Band-gap energy
- calcium iridate (CaIrO3): 0.34 eV
- Ca3Ir4Sn13: 0 eV